The bandgap is 0 eV for BiCu, 2.2 eV for CuPS3, 1.72 eV for Cu2BaSnSe4, 0 eV for CuAl, 1.7 eV for RbHfCuS3 and 1.47 eV for GaCuO2 (Pna21).